The band gap of Hg₃AsS₄Br (2.43 eV) is narrower than that of cadmium gallium sulfide (CdGa₂S₄) (3.44 eV). AsI₃(S₈)₃ exhibits a band gap of about 2.31 eV. CdAg₂(PS₃)₂ ($E_g$ = 2.49 eV) is a semiconductor. The band gap of PtSbS is 0 eV, as it is metallic. For Ti₃S, the band gap is zero.